The accepted value for the energy gap of CsZnYSe3 is 2.41 eV.

Hf0.3Ti0.7Se2's energy gap is 0.1 eV.

CuGa0.25In0.75Se2 has an energy gap of 1.13 eV.

Zn0.59Be0.41Se possesses an energy gap of 3.64 eV.

For LaS0.813Se0.187F, $E_g$ = 2.53 eV.

It takes 2.06 eV to lift an electron across the energy gap of Bi2Pd(SeO3)4.

NdSe is metallic, so its energy gap is 0 eV.

Take the energy gap of ZnSe to be about 2.7 eV.

PdSbSe is a metal ($E_g$ = 0 eV).

ZnGa2Se4 is a semiconductor. Its energy gap is around 2.2 eV.